Eg(NdSF) = 2.6 eV. The bandgap of MoWS4 (1.4 eV) is narrower than that of EuCu2SiS4 (2.36 eV). How wide is the bandgap in ZnCe6Si2S14? It's 1.8 eV. Take the bandgap of K3Sm(AsS4)2 to be 2.2 eV. Another example is KZrCuS3, with a bandgap of 1.4 eV.